The valence and conduction bands of LiTa3(Bi2O7)2 are separated by around 3.5 eV.

Going from bismuth cobaltate to Na2Nb4O11, the forbidden gap rises from 1.7 eV to 3.6 eV.

La3GaS5O possesses a forbidden gap of 2.3 eV.

Consider Pb3Nb4O13, which has a forbidden gap of 2.95 eV.

What is the forbidden gap of yttrium iridate (Y2Ir2O7)? It is 0.4 eV.